Beryllium silicate (Be₂SiO₄) exhibits a band gap of 8.5 eV.

Be₂₂Tc has a band gap of 0 eV. It is a metal.